Values from experiment

[experimental] C9H7I2Mo (P-1, 291 K): unit cell = 13.57 Å³ per atom
[experimental] Ce3AlN0.95 (Pm-3m): unit cell = a = 5.011 Å